Cu3NbS3.4Se0.6 is characterized by a band gap of around 2.44 eV.

How wide is the band gap in Cu1.85Zn0.66Cd0.44SnS4.1? It's around 1.41 eV.

Na2CuSbS3 (Eg = 1.8 eV) is a semiconductor.

Cu2GeS2.4Se0.6 is characterized by a band gap of about 1.57 eV.

Another example is Ba3Fe2O5Cu2S2, with a band gap of approximately 1.03 eV.

Na3Cu4S4 has no band gap: it is a metal.